Some typical values of the band gap are 4.8 eV for scandium orthoniobate (ScNbO4) and 0 eV for ScTc2.